Measurements on Cs2SnI4Br2 (Fm-3m, from diffuse reflectance spectra) yield a band gap of 1.4 eV.
Measurements on Ge0.58Sn0.42S (Pnma, nanostructure, diffuse reflectance) yield a band gap of 1.35 eV.
By experiment, one obtains for ZnS0.2Se0.8 (P63mc, nanostructure, UV-vis absorption edge) a band gap of 2.84 eV.
Measurements on CdTe (F-43m, film, photoluminescence, 4.5 K) yield a band gap of 1.61 eV.
By experiment, one obtains for CsPb0.3Sn0.7I3 (Pnma, film, optical absorption) a band gap of 1.28 eV.
Measurements on Ga0.995Si0.005Se (P63mc, nanostructure, 8 layers, deep-level optical spectroscopy and steady-state photocapacitance, 20 K) yield a band gap of 2.16 eV.
Measurements on NbO0.89N (P21/c, film, 40 nm, optical absorption edge from transmittance and reflectance) yield a band gap of 2.3 eV.
Measurements on BiSI (Pnma, experimental value quoted from Springer Materials) yield a band gap of 1.56 eV.
By experiment, one obtains for RbAu(IO3)4 (C2) a band gap of 2.5 eV.
Measurements on RbBiS2 (R-3m, thermal gap, 300 K) yield a band gap of 1.36 eV.
Measurements on CuSCN (P63mc, film, beta-CuSCN, UV-Vis-NIR transmittance and reflectance) yield a band gap of 3.97 eV.
Measurements on Fe2O3 (R-3c, powder, UV-visible absorption) yield a band gap of 2.08 eV.
Measurements on RuSb2 (Pnnm, electrical transport) yield a band gap of 0.33 eV.
By experiment, one obtains for BaZrS3 (Pnma, film, 450 nm, UV-Vis) a band gap of 2.02 eV.
By experiment, one obtains for ZnO (P63mc, nanostructure, wurtzite, UV-Vis diffuse reflectance, 300 K) a band gap of 3.44 eV.
By experiment, one obtains for Cu2.95SbSe4 (I-42m, optical absorption edge, 295 K) a band gap of 0.29 eV.